The bandgap is 0 eV for YSi3Ni, 2.9 eV for Mg2YVO6, 1.28 eV for Y4O4Se2.83, 0 eV for YB2C2, 0.1 eV for YPdBi, 0 eV for Y2O2Bi, 3.1 eV for SrY2S4, 5.1 eV for YTaO4, 0 eV for Y2Co17 and 4.7 eV for Y2O2S.